The forbidden gap of Si4Al2O2N6 is around 6.2 eV.

For PbSbO2I, the forbidden gap is approximately 2.48 eV.